Table 1. Bandgap of some solids
Material	Eg (eV)
Ba0.35Sr0.65Si2	1.15
Ba2In2Si3O10S	4.64
BaO	4.0
Ba2InO3F	4.28
BaSiN2	4.1
Ba2FeBiS5	1.28
BaNb2O6	3.77
Rb2Ba(MoO4)2	4.4
BaAu2S2	2.49
BaGa4Se7	2.64